The bandgap in Sr2GaNbO6 amounts to approximately 3.8 eV.

The valence and conduction bands of Sr2InO3CuS are separated by 2.29 eV.

For Sr2ZnTeO6, $E_g$ = 4.14 eV.

SrScCuS3's bandgap is 2.24 eV.